Table 2. Band-gap energy of some solids
Material	E_g (eV)
RhTa	0
Ag2Ta4O11	3.9